For Tl7Sb2, the band gap is zero.

$E_g$(Tl4PbSe3) = 0.34 eV.

How wide is the band gap in Tl6SI4? It's 2.04 eV.

The conduction band of Tl3AsS4 lies 1.8 eV above its valence band.

Tl4GeSe4 is a semiconductor whose band gap is 1.6 eV.

Ti5S is a metallic conductor, and has no band gap.

Re24Ti5 has a band gap of 0 eV. It is a metal.

Gd4Ti(SeO)4 has a band gap of 0.38 eV.

The accepted value for the band gap of TiIrSb is 2.4 eV.

Sm2Ti2S2O5 is a semiconductor. Its band gap is about 2.0 eV.